| formula | value [fraction of Hg atoms], lab-measured |
|---|---|
| Al (Fm-3m): Fraction of Hg atoms on substitutional Al lattice sites (1 = all) in an Al single crystal implanted at 77 K to about 1 at.% Hg; the shortfall is attributed to Hg-vacancy complexes | 0.8 |